Cs₂HgSe₂(H₂O)₂ has a band gap of 2.4 eV.

CuRh₂Se₄ has no band gap: it is a metal.

Rb₂Ag₂GeSe₄ is characterized by a band gap of about 1.83 eV.

Bi₂TeSe₂ (Eg = 0.25 eV) is a narrow-gap material.

Dy₄Ti(SeO)₄ (Eg = 0.31 eV) is a narrow-gap material.

Ba₃Ta₂Se₉'s band gap is 1.6 eV.

What is the band gap of niobium(IV) selenide? It has none, as it is a metal.

RbCuZrSe₃ is known to have a band gap of around 0.95 eV.

Cu2.09Zn1.06Ge0.95Se4 is a semiconductor with a band gap of 1.31 eV.

SeTh has no band gap: it is a metal.